LaMo₆Se₈
Band-gap energy: 0 eV

Cs2NaLa0.995Ce0.005Br6
Band-gap energy: 5.95 eV

CuLa₃GeSe₇
Band-gap energy: 2.0 eV

La₃Pt₄
Band-gap energy: 0 eV